Values from experiment

Be (Im-3m): Enthalpy of the hcp to bcc transformation of beryllium at 1269 °C and ambient pressure, H(bcc) minus H(hcp); positive means hcp lies lower, so bcc to hcp releases this heat (±500 J/mol) by measurement -> value 6100 J/mol
CaTiO3 (Pnma, powder): Approximate upper bound on the latent heat absorbed on heating at each of the orthorhombic (Pnma) to tetragonal (I4/mcm) transition near 1520 K and the tetragonal to cubic (Pm-3m) transition near 1625 K, per mole of CaTiO3 (endothermic peaks of about this size or less; large experimental error) by measurement -> value 300 J/mol
Pt (Fm-3m, polycrystal, 573 K): Partial molar Gibbs energy of mixing of Ag (RT ln a, ideal configurational term included) in the fcc Pt-rich solid solution with 1 at.% Ag at 573 K, per mole of Ag and relative to pure solid Ag (negative means a lower chemical potential than in pure Ag; the Ag activity is 0.38, far above the ideal 0.01) by measurement -> value -4605 J/mol
C (Fd-3m, 298.15 K): Standard enthalpy of the transition from diamond to hexagonal graphite (P63/mmc) at 298 K, H(graphite) minus H(diamond), per mole of carbon atoms; negative means graphite lies lower (uncertainty 150 J/mol) by measurement -> value -2150 J/mol
Ni (Fm-3m, 1373 K): Regular-solution parameter of solid Ni-Co alloys at 1373 K: molar excess Gibbs energy of mixing (not the enthalpy) divided by x(Ni)*x(Co), relative to the pure solid metals; positive means mixing is less favourable than in an ideal solution by measurement -> value 2640 J/mol
NiS2 (Pa-3, polycrystal, 38.2 K): Latent heat absorbed on warming through the first-order metal-to-insulator transition at 38.2 K, within the antiferromagnetic phase, in NiS1.48Se0.52 (26% of S replaced by Se) by measurement -> value 38 J/mol